How wide is the band gap in diindium trisulfide? It's 2.0 eV.

LaOBiS2 is a semiconductor with a band gap of around 1.0 eV.

The band gap of Rb2Sn4S9 is 2.56 eV.

With a band gap of 1.4 eV, NaZrCuS3 is a semiconductor.

Lithium thiogallate exhibits a band gap of about 4.15 eV.

It takes approximately 1.06 eV to lift an electron across the band gap of CuSbPbS1.5Se1.5.

The conduction band of CsTaGeS5 lies 1.99 eV above its valence band.

AgMo6S8 is a metallic conductor, and has no band gap.

Consider SrCdSiS4, which has a band gap of about 3.61 eV.

Ag2SrGeS4 is a semiconductor with a band gap of about 1.73 eV.